The band gap in Cu1.97Zn0.98Ge0.09Si0.93Se4 amounts to about 2.04 eV. How wide is the band gap in CuInS1.2Se0.8? It's 1.16 eV. For Cu1.95Zn1.00Ge0.37Si0.64Se4, the band gap is 1.78 eV. It takes about 1.1 eV to lift an electron across the band gap of Cu2NiSnSe4. How wide is the band gap in Cu1.96Zn0.99Ge0.28Si0.74Se4? It's 1.86 eV. CuCo2S4 is a metal (E_g = 0 eV).